Rb2Ag2GeSe4 is a semiconductor whose bandgap is 1.83 eV.

Take the bandgap of RbTb2CuSe4 to be approximately 1.62 eV.

Rubidium hexabromotellurate(IV) (Rb2TeBr6) possesses a bandgap of about 2.19 eV.

$E_g$(RbHgSbSe3) = 1.75 eV.

Rb3AuP2Se8 is known to have a bandgap of 2.22 eV.

For Rb1.56Ni0.78Ti7.22O16, $E_g$ = 2.45 eV.

$E_g$(Rb2Au2Cd2S4) = 2.81 eV.

Rb4GeP4S12 is a semiconductor with a bandgap of approximately 3.0 eV.

The accepted value for the bandgap of RbCu2VS4 is 1.45 eV.

The conduction band of RbHfCuS3 lies around 1.7 eV above its valence band.